Reported measurements

| compound | Poisson's ratio, measured |
|---|---|
| TiZr4CN4 (Fm-3m) | 0.23 |
| Tb (P63/mmc, polycrystal, 295 K) | 0.261 |
| Gd2Zr2O7 (Fd-3m, powder) | 0.276 |
| Lu2O3 (Ia-3, polycrystal, 95.7% dense, 293 K) | 0.287 |
| Hf3Mn(CuS4)2 (Fd-3m, 298 K) | 0.29 |
| TiSi2 (Fddd) | 0.188 |
| Nd2Zr2O7 (Fd-3m, powder) | 0.271 |
| NaCl (Fm-3m, 298.15 K) | 0.243 |